For Pb₉Sb₂₂S₄₂, the forbidden gap is approximately 1.48 eV. The valence and conduction bands of GePb₄Se₅ are separated by 0.35 eV. Consider Pb₃P₂S₈, which has a forbidden gap of around 2.4 eV. Na₆Pb₃(PS₄)₄ possesses a forbidden gap of 2.7 eV.